Band gap
- Hg0.316Cd0.684Se: 1.03 eV
- Hg2Nb2O7: 1.8 eV
- Hg4K: 0 eV
- mercury(II) sulfide: 2.0 eV